Bandgap
- C4H19Cs19Hg7N4Se19: 2.1 eV
- Hg3Se2Cl2: 3.2 eV
- Cd0.2595Hg0.7405Te: 0.16 eV
- mercury(II) sulfide (HgS): 2.0 eV